Lu2O3 is an insulator with a band gap of about 5.5 eV.

Cd(LuS2)2 possesses a band gap of 2.5 eV.